| Material | $E_g$ (eV) |
|---|---|
| GaAs | 1.42 |
| Y3GaS6 | 2.88 |
| GaLa3 | 0 |
| Ga4Fe3 | 0 |